Laboratory data

[experimental] NaF (Fm-3m, 922 K): Approximate solid solubility limit of LiF in crystalline NaF at the NaF-LiF eutectic temperature, 649 °C (the most LiF that dissolves at equilibrium): value = 8.5 mol% LiF